For TaGe1.5Si0.5, the band gap is zero. GaTaO4 possesses a band gap of around 4.61 eV.